SbSeI is a semiconductor whose bandgap is around 1.7 eV.

The conduction band of Ag₅IO₆ lies 1.4 eV above its valence band.

InI₃ (P21/c) is known to have a bandgap of about 2.71 eV.

The bandgap of Tl₆SI₄ (2.04 eV) is narrower than that of BiOIO₃ (3.2 eV).

Rb2SnBr5.5I0.5 has a bandgap of 2.29 eV.